Bandgap
- La2Sn2O7: 4.5 eV
- CuLaPbS3: 1.5 eV
- LiAlSe2: 3.6 eV
- LiC12: 0 eV